How wide is the band gap in GaTe0.6Se0.4? It's approximately 1.78 eV. Consider Pb0.88Ge0.12Se, which has a band gap of 0.28 eV.